Values from experiment

composition, source, band gap [eV]
"GaAs0.94Sb0.06 (F-43m, film, Near-band-edge photoluminescence peak (carriers localised by about 5 meV), 10 K)", lab-measured, 1.4
"PtSe2 (P-3m1, monolayer, 1T monolayer, scanning tunneling spectroscopy)", lab-measured, 1.79
CdS (P63mc), lab-measured, 2.42
"Sn0.95Sb0.05O2 (P42/mnm, film, 188 nm, (101) face, XPS valence-band edge)", lab-measured, 3.46
Li0.5Ag0.5GaSe2 (I-42d), lab-measured, 2.2
"Sr2CaMoO6 (P21/c, powder, diffuse reflectance)", lab-measured, 2.7
"CuIn0.8Ga0.2S0.4Se1.6 (I-42d, optical absorption, 295 K)", lab-measured, 1.17
"PbTe (Fm-3m, rock salt, earlier experiment (Expt. column of Table 1), 4 K)", lab-measured, 0.19
"CdTe (P63mc, film, UV-Vis absorption)", lab-measured, 1.47
"SrTi0.95Zr0.05O3 (Pm-3m, UV-visible absorption onset)", lab-measured, 3.15
"Cs2NaFeCl6 (Fm-3m, cubic ordered double perovskite, optical absorption, 90 K)", lab-measured, 2.48
"BaNb2Bi2O9 (I4/mmm, powder, UV-visible absorption)", lab-measured, 3.2
"Lu2O3 (Ia-3, film, photoconductivity threshold)", lab-measured, 5.4
"Cd0.9766Zn0.0234Te (F-43m, photoacoustic absorption edge, 300 K)", lab-measured, 1.51
"Te (P3221, film, optical absorption)", lab-measured, 0.31
"BaBrI (Pnma, measured exciton peak (5.35 eV) plus a 0.23 eV binding energy estimated from the measured dielectric constant)", lab-measured, 5.58
PdS2 (Pbca), lab-measured, 0.7
"CdSnAs2 (I-42d, chalcopyrite, infrared absorption)", lab-measured, 0.23
"Pu2TeO2 (I4/mmm, resistivity against temperature)", lab-measured, 0.65
"BaHgGeSe4 (Ama2, powder)", lab-measured, 2.49
"Cd0.98Cu0.02S (P63mc, film, optical absorption)", lab-measured, 2.37
CuInS2 (P63mc), lab-measured, 1.49
"BiOI (P4/nmm, powder, optical absorption edge)", lab-measured, 1.71
"Hf1.04Ti0.96O4 (Pbcn, optical transmission)", lab-measured, 3.5